Stannic sulfide (SnS₂) is a semiconductor whose band gap is approximately 2.2 eV.

Sr₂SnS₃F₂ possesses a band gap of 3.06 eV.

For Ag₅P(S₂Cl)₂, Eg = 2.71 eV.

Take the band gap of Cu₂Sn₃S₇ to be 0.93 eV.

For P₂Pd₃S₈, Eg = 2.12 eV.

Consider CsBa₂GeS₄Cl, which has a band gap of approximately 3.33 eV.